Table 7. Band gap of some solids
Material	$E_g$ (eV)
lithium bismuthate (LiBiO₃)	1.63
Li₄CdSn₂S₇	2.59
Li₂CoSn₃S₈	1.36
lithium ruthenate	0.11
Li0.8Zn0.2Ge1.8Ga0.2N3	3.54
Li₂BaGeSe₄	2.4